For Eu(ZnAs)2, the band gap is 1.12 eV.

The accepted value for the band gap of CeZn3P3 is 0.37 eV.